Table 6. Bandgap of some solids
Material	E_g (eV)
Ca2NiOsO6	0.33
NiPtSi	0
trinickel bis(orthophosphate)	4.74
LaNi2Cu3	0
nickel thiogallate (NiGa2S4)	1.5
LaNiO3	0